Laboratory data

- MgF2 (P42/mnm, for ²⁵Mg, by nuclear magnetic resonance, on a powder, for Mg): quadrupole coupling (experimental) 3.51 MHz
- KAlH4 (Pnma, for ³⁹K, at 295 K, by magic-angle-spinning NMR, on a powder, for K): quadrupole coupling (experimental) 0.562 MHz